Table 7. Band-gap energy of some solids
Material	$E_g$ (eV)
hafnium nickel stannide (HfNiSn)	0.49
HfS1.66Se0.34	1.73
Ba4Hf1.056Zr2.944S12	1.88
HfS1.2Se0.8	1.66